Gap
- Hg3AsS4Br: 2.43 eV
- arsenious sulfide (As2S3): 2.5 eV
- In0.82Ga0.18As: 0.54 eV
- AgCdAsS3: 2.2 eV